| Material | Gap (eV) |
|---|---|
| MgAl₂S₄ | 4.14 |
| MgSiAs₂ | 1.83 |
| Cu₂MgSnS₄ | 1.6 |
| CaMg1.42Zn0.58N2 | 2.8 |